Forbidden gap
- Rh4Sn13Sr3: 0 eV
- Ba0.42Sr0.58Si2: 1.17 eV
- SrPd3O4: 0.22 eV
- SrP2: 1.3 eV
- strontium chloride (SrCl2): 7.5 eV
- Ba2SrSc2Cu2S2O5: 3.12 eV
- Ba0.35Sr0.65Si2: 1.15 eV
- tristrontium magnesium disilicate (Sr3MgSi2O8): 5.96 eV
- Sr2Co(BO3)2: 3.5 eV
- strontium pyrotantalate (Sr2Ta2O7): 4.6 eV